Forbidden gap
- Ba₂La₂Zn(WO₆)₂: 3.75 eV
- LaOCuSe: 2.8 eV